Ta2C has no energy gap: it is a metal. Pu2C3 is a metallic conductor, and has no energy gap.